Laboratory data

MnTe (P63/mmc): Remanent weak ferromagnetic moment along c at 2 K (approximate) of antiferromagnetic MnTe with about 2% excess Mn (Mn1.02Te0.98). The authors ascribe the weak ferromagnetism to defects and expect the excess Mn to sit in tetrahedral interstitial holes, though its site was not determined by measurement -> value 7 1e-5 muB per formula unit